Ag2SnTe3 (Eg = 0.08 eV) is a narrow-gap material.

Cesium tin chloride has a 2.8 eV band gap.

Cs2SnCl2.35Br3.65 possesses a band gap of 3.4 eV.

Pb0.93Sn0.07Te and HgEuSnS4 have band gaps of 0.16 and 2.14 eV, respectively.

U3Cu3Sn4 is a metal (Eg = 0 eV).